LaZn has no bandgap: it is a metal.

The valence and conduction bands of Cu₂ZnSiSe₄ are separated by approximately 2.2 eV.

LiZnPS₄ has a 3.38 eV bandgap.

The bandgap of ZnGaTe₂ (1.2 eV) is narrower than that of Zn0.1Cd0.9Te0.1S0.9 (2.16 eV).

ZnCu1.6Ag0.4SnSe4 has a bandgap of about 0.95 eV.